Titanium oxybromide is a semiconductor whose band gap is around 1.65 eV. The conduction band of scandia (Sc2O3) lies 6.0 eV above its valence band. Yttrium iridate possesses a band gap of 0.4 eV. RbTiPO5 is characterized by a band gap of 3.35 eV.